Table 6. Bandgap of some solids
Material	Eg (eV)
BaCsFe₄As₄	0
BaFe₂Se₃	0.25
Fe1.4Ga0.6O3	2.46
FePS	0.25
FeP₂	0.37
K₂FeGe₃Se₈	1.95